| Material | E_g (eV) |
|---|---|
| Sr₃Ti₂O₇ | 3.2 |
| SrIBr | 5.7 |